Reported measurements

formula & method & unit cell \\
\hline
C3H5NBr (P-1, 100 K) & experiment & 10.66 Å³ per atom \\
LaFeO3 (Pnma, ceramic, orthorhombic perovskite, Pnma setting, 300 K) & experiment & a = 5.566 Å, b = 7.854 Å, c = 5.554 Å \\
BaTe2P4 (Pnma) & experiment & a = 16.486 Å, b = 6.484 Å, c = 7.076 Å, 27.01 Å³ per atom \\
SrCaSi (Pnma) & experiment & a = 8.108 Å, b = 4.944 Å, c = 9.17 Å \\
BaZrO3 (Pm-3m, powder, cubic perovskite, 295 K) & experiment & a = 4.19 Å \\
AgRuF6 (P-4c2, powder) & experiment & a = 4.85 Å, c = 9.54 Å \\
Mo3S3I0.915 (R-3) & experiment & a = 9.617 Å, c = 10.421 Å \\
GdMn0.97Fe0.03O3 (Pnma, doped, orthorhombic perovskite, Pnma setting) & experiment & b = 7.438 Å, c = 5.314 Å \\
Ca5Au3 (I4/mcm) & experiment & a = 7.867 Å, c = 14.39 Å, 27.83 Å³ per atom \\
V2Co2O7 (P21/c) & experiment & 11.71 Å³ per atom \\
NdCuSn (P63mc) & experiment & c = 7.662 Å \\
Ni2B (I4/mcm) & experiment & a = 4.992 Å, c = 4.247 Å \\
PtC8O6N8H14 (P21/c, 293 K) & experiment & 10.29 Å³ per atom \\
K3VS4 (Pnma, orthorhombic K3[VS4], Pnma setting, 130 K) & experiment & a = 9.09 Å, b = 10.495 Å, c = 9.083 Å \\
Ti4Ni2O (Fd-3m, powder) & experiment & a = 11.328 Å \\
NaVCdO4 (Cmcm) & experiment & a = 5.788 Å, b = 9.125 Å, c = 6.99 Å, 13.19 Å³ per atom \\
Ho2CoGa8 (P4/mmm, powder, tetragonal Ho2CoGa8 type, 300 K) & experiment & a = 4.219 Å, c = 10.994 Å \\
CuBi2O4 (P4/ncc, tetragonal kusachiite) & experiment & a = 8.499 Å, c = 5.803 Å \\
Sb2Te2Se (R-3m) & experiment & c = 29.869 Å \\
ZnCd(SeCN)4 (I-4) & experiment & a = 11.342 Å \\
C7H8BrCuNO (P-1, 150 K) & experiment & 10.66 Å³ per atom \\
TeH2NF5 (P21, 160 K) & experiment & a = 5.163 Å, b = 9.083 Å, c = 5.262 Å \\
LiMnO2 (Pmmn) & experiment & a = 2.808 Å, b = 4.574 Å, c = 5.752 Å, 9.23 Å³ per atom \\
Na2C4O4N2H7SCl (Imma, 290 K) & experiment & a = 6.594 Å, b = 16.815 Å, c = 8.859 Å, 11.69 Å³ per atom \\
KNpCuS3 (Cmcm, 296 K) & experiment & a = 3.962 Å, b = 13.862 Å, c = 10.234 Å \\
Co2TiSn (Fm-3m, L2_1 Heusler, 300 K) & experiment & a = 6.066 Å \\
SmNiO3 (Pnma) & experiment & a = 5.425 Å, b = 7.574 Å, c = 5.337 Å, 10.96 Å³ per atom \\
Na2CuF4 (P21/c) & experiment & a = 3.267 Å \\
Ce2TeO2 (I4/mmm) & experiment & a = 4.082 Å, c = 12.947 Å, 21.57 Å³ per atom \\
Ag (Fm-3m, fcc) & experiment & a = 4.086 Å \\
NaYI4O12 (Cc, 293 K) & experiment & 15.15 Å³ per atom \\
C14H10N2O4PtS4 (P-1, 173 K) & experiment & 11.67 Å³ per atom \\